Values from experiment

Experiments find that Co2B (I4/mcm, tetragonal CuAl2-type, for Co) has an ordered moment of 0.8 μB.
Experiment gives Sr2Cu3(ClO2)2 (I4/mmm, for Cu, 10 K) an ordered moment of 0.8 μB.
Experiment gives ErP (Fm-3m, at a low temperature, by neutron diffraction, for Er) an ordered moment of 5.7 μB.
Experiments find that FePSe3 (R-3, at 15 K, by neutron diffraction, on a powder, for Fe) has an ordered moment of 4.9 μB.
Experiment gives Sr2ScRuO6 (P21/c, powder, for Ru, 3 K) an ordered moment of 2 μB.
Experiment gives K2V3O8 (P4bm, for V, 1.6 K) an ordered moment of 0.72 μB.
Experiment gives U0.75Np0.25O2 (Fm-3m, fluorite, for U) an ordered moment of 2.2 μB.
Experiment gives CuCr2O4 (I41/amd, at 2 K, by neutron diffraction, on a powder, for Cu) an ordered moment of 0.85 μB.
Experiments find that Sr3Fe2O5Br2 (I4/mmm, powder, for Fe, 2 K) has an ordered moment of 4.1 μB.
Experiments find that Ca2FeMoO6 (P21/c, for Fe) has an ordered moment of 4 μB.
Experiments find that Ba2PrCu3O7 (Pmmm, for Pr) has an ordered moment of 0.79 μB.
Experiments find that La4LiMnO8 (I4/mmm, for Mn, 2 K) has an ordered moment of 3.6 μB.
Experiment gives Sr2NiWO6 (I4/m, give or take 0.2, at 1.5 K, by neutron diffraction, on a powder, for Ni) an ordered moment of 1.9 μB.
Experiment gives CeRhIn4.8Sn0.2 (P4/mmm, tetragonal HoCoGa5-type, for Ce) an ordered moment of 0.59 μB.
Experiments find that MnTe2 (Pa-3, at 4 K, for Mn) has an ordered moment of 4.3 μB.
Experiments find that Ce4Sb3 (I-43d, roughly, at 2 K, by neutron diffraction, for Ce) has an ordered moment of 1.2 μB.